How wide is the band gap in CuInSe2? It's about 1.02 eV. Take the band gap of InCuSeS to be 1.2 eV. Consider Ag1.5Cu1.5PS4, which has a band gap of 2.37 eV. NbCu3Se4 possesses a band gap of 2.14 eV.